Ag2BiO3
Energy gap: 1.25 eV

Ag2SnTe3
Energy gap: 0.08 eV

AgBi3S5
Energy gap: 0.6 eV

Ag2Ta4O11
Energy gap: 3.9 eV

AgMg3
Energy gap: 0 eV

AgTe3
Energy gap: 0 eV

CdAg
Energy gap: 0 eV

silver selenite (Ag2SeO3)
Energy gap: 3.72 eV

Ag2GeS3
Energy gap: 1.98 eV

LaAg
Energy gap: 0 eV